For PbMo6Se8, the forbidden gap is zero.

For PbCrO4, $E_g$ = 2.3 eV.

The forbidden gap in Cs2PbI2Cl2 amounts to about 3.04 eV.

What is the forbidden gap of UPb3? It has none, as it is a metal.

Zn3Pb3TeV2O14 has a forbidden gap of 3.68 eV.

Consider PbGa2S4, which has a forbidden gap of around 2.38 eV.